Tl0.9In0.9Sn0.1Se2
Band gap: 1.66 eV

Cd2P2Se6
Band gap: 2.28 eV

InMo6Se8
Band gap: 0 eV

Li5GaSe4
Band gap: 3.2 eV